Measured properties

By experiment, one obtains for C7H6N4S3 (P21, 100 K) a unit cell of 11.5 Å³ per atom.
By experiment, one obtains for Cs3Ta2S11 (P21/c, 293 K) a unit cell of 29.3 Å³ per atom.
Measurements on TiS3 (P21/m, powder) yield a unit cell of a = 4.97 Å, b = 3.41 Å, c = 8.81 Å.
Measurements on SrPd3O4 (Pm-3n) yield a unit cell of a = 5.83 Å, 12.4 Å³ per atom.